Table 8. Gap of some solids
Material	$E_g$ (eV)
yttrium platinum antimonide (YPtSb)	0.16
Pb4Pt	0
(NH4)2PtI6	1.36
PuPt2	0
PtBiSe	0
SrPt2Sb2	0
cesium hexachloroplatinate(IV) (Cs2PtCl6)	2.16
UPt3	0
LaPt2Ge2	0
NdPt3Si	0